Some typical values of the band gap are 4.48 eV for Lu2SO2, 3.66 eV for Nd3WO6Cl3, 3.04 eV for NaBi3O4Cl2, 1.97 eV for BaPd(IO3)4, 4.28 eV for Nd2SO2, 4.12 eV for SmInO3, 5.0 eV for ytterbium orthoaluminate (YbAlO3), 3.4 eV for Pb0.4Ca0.3Sr0.3MoO4, 3.02 eV for Sr0.95La0.05TiO3 and 3.8 eV for Cu6Si6O24H12.